CaNi2As2
Band gap: 0 eV

CaMg2AlN3
Band gap: 3.54 eV

Ca3Ti2O7
Band gap: 3.94 eV

CaS
Band gap: 4.4 eV